compound & method & value [A] \\
\hline
Si2Ni (Fm-3m, film, (111) face): Contraction of the distance between the first and second Ni layers at the Si-Ni-Si terminated NiSi2(111) surface, relative to the bulk spacing (positive means inward relaxation; uncertainty 0.02 A) & experiment & 0.05 \\
NiSi (Pmmn, polycrystal, 295 K): Lattice constant c (the longest axis) of Pmmn NiSi under 5.1 GPa of hydrostatic pressure at room temperature, down from 4.701 A at zero pressure & experiment & 4.674 \\
YTaO4 (P2/c, powder, I2 setting): Room-temperature lattice constant c of the fergusonite M phase of YTaO4 (C2/c type) in the body-centred I2 setting, not the standard C setting; down from c = 5.1082 A in the M' phase (P2/c, in its P2/a setting) & experiment & 5.0532 \\
C22H14 (P-1, powder): Spacing d001 of the herringbone layers of pentacene at 9.07 GPa hydrostatic pressure, down from 14.179 A at ambient pressure & experiment & 13.371 \\
InTe (I4/mcm, powder, 80 K): Bond length from Se on a Te site to its two nearest, tetrahedrally coordinated In atoms, with 10% of the Te in InTe replaced by Se (uncertainty 0.004 A; the In-Te bond in pure InTe is 2.821 A by EXAFS) & experiment & 2.608 \\
TiZnO3 (R-3, powder): Shorter of the two (Zn,Mg)-O bond lengths, averaged over Zn and Mg on the shared site, in ilmenite ZnTiO3 with 20% of the Zn replaced by Mg (absolute length; it lies at 2.022-2.036 A for 30-90% Mg) & experiment & 2.053 \\
Bi2TeSe2 (R-3m, powder): lattice constant a (hexagonal axes) of the R-3m phase compressed to 1.8 GPa (4.2026 A at 0.4 GPa) & experiment & 4.1779 \\
Hf (P63/mmc): Cubic lattice constant of the bcc (beta) phase that hcp Hf turns into at high temperature and ambient pressure; a high-temperature value that includes thermal expansion (temperature not stated) & experiment & 3.615 \\
Ca2N (R-3m, powder, 295 K): In-plane lattice constant a (hexagonal axes) of layered R-3m Ca2N compressed to 4.1 GPa at room temperature & experiment & 3.553 \\
BeO (P63mc, powder, 2373 K): Lattice constant a of the tetragonal P42/mnm (beta) phase that wurtzite BeO turns into on heating, measured at 2100 °C (four BeO per cell; includes thermal expansion) & experiment & 4.75 \\
C22H14 (P-1, powder): Lattice constant c (longest axis) of pentacene at 4.96 GPa hydrostatic pressure, down from 14.615 A at ambient pressure & experiment & 13.783 \\
FeCo (Pm-3m, powder): Cubic lattice parameter of B2-ordered Co2FeAl (CoFe with half of the Fe replaced by Al), quoted for the doubled Heusler-type cell, so it is twice the edge of the CsCl-type cell & experiment & 5.737 \\